Energy gap
- Zn3Ta2O8: 4.5 eV
- Zn2Mo3O8: 1.9 eV
- CsDyZnS3: 3.84 eV
- Zn2Te3O8: 3.75 eV
- Li0.2Zn0.8Ge1.2Ga0.8N3: 3.16 eV
- Sr2Ni0.8Zn0.2TeO6: 3.76 eV